| Compound | E_g (eV) |
|---|---|
| BaFMgBi | 0.9 |
| Ba3GeTeS4 | 2.5 |
| Ba3SnSb2Se8 | 0.97 |
| BaCu2S2 | 2.3 |
| BaSe | 3.7 |
| BaLa2ZnO5 | 4.7 |